The bandgap of HgMg is 0 eV, as it is metallic.

For MgAl, the bandgap is zero.

The bandgap in MgZn3Te4 amounts to 2.4 eV.

Consider Mg0.457Mn0.543SiN2, which has a bandgap of 3.6 eV.